The band gap of ScTlS2 is approximately 1.51 eV.

Tl2Sn2S5's band gap is 1.17 eV.

Consider Ag2SrGeS4, which has a band gap of 1.73 eV.

It takes 1.4 eV to lift an electron across the band gap of Pb7Sb8S19.